Researchers measured NaOH (Cmcm, 294 K) and found that its unit cell is c = 3.398 Å.
Researchers measured CuBiS2 (Pnma, powder) and found that its unit cell is a = 6.141 Å, b = 3.919 Å, c = 14.524 Å.